What is the band gap of hafnium nitride chloride? It is 3.5 eV. Consider Mn3As2H26S8N10, which has a band gap of 2.46 eV. Take the band gap of Ni(CN)2 to be 2.0 eV. The band gap of titanium nitride is 0 eV, as it is metallic. Another example is BaHfN2, with a band gap of around 2.17 eV. What is the band gap of Ba3NaN? It has none, as it is a metal. CaZn2N2 exhibits a band gap of 1.9 eV. Li0.95Zn0.05Ge1.95Ga0.05N3 is a wide-gap material whose band gap is 3.81 eV. The accepted value for the band gap of lithium magnesium nitride (LiMgN) is about 3.3 eV. (NH4)2PtI6 possesses a band gap of about 1.36 eV.